The energy gap is 2.05 eV for Mg2SnS4, 4.06 eV for MgWO4, 3.92 eV for Mg0.27Zn0.73O, 2.3 eV for MgSnN2, 5.96 eV for Sr3MgSi2O8, 3.5 eV for MgTe, 0.54 eV for Mg2Ge, 3.41 eV for Pb3MgNb2O9, 0 eV for Mg and 2.7 eV for Ba2MgMoO6.